RuSiTa
Band-gap energy: 0 eV

RuGe
Band-gap energy: 0.15 eV

CeRu4P12
Band-gap energy: 0.08 eV

RuGa2
Band-gap energy: 0.42 eV

VRu
Band-gap energy: 0 eV

Li2RuO3
Band-gap energy: 0.11 eV

YRuO3
Band-gap energy: 0.07 eV

RuP4
Band-gap energy: 0.38 eV

Si4P4Ru
Band-gap energy: 1.9 eV

RuS1.90
Band-gap energy: 1.25 eV